{"formula": "LiV2O5 (Cmcm, from LiV₂O₅ to about Li₀.₅V₂O₅, by cyclic voltammetry, on a film, for Li)", "source": "lab-measured", "electrode voltage [V]": 3.2}